| Material | Gap (eV) |
|---|---|
| Cu2ZnSnSe4 | 1.0 |
| YbSe | 1.35 |
| AgAlSnSe4 | 1.85 |
| Nb3Se4 | 0 |